| Material | $E_g$ (eV) |
|---|---|
| BaLa2Ti3O10 | 3.33 |
| K2Ti6O13 | 3.5 |